NaLa(WO4)2 has a 4.07 eV band gap.

W3Re is a metal (E_g = 0 eV).

The band gap of wolfram (W) is 0 eV, as it is metallic.

Tungsten diselenide (WSe2) is a semiconductor whose band gap is 1.2 eV.